Cr2B5 is a metal, with no bandgap.

For CrFeAs, the bandgap is zero.

CrSb2 has a 0.16 eV bandgap.

PrCrO3's bandgap is 3.2 eV.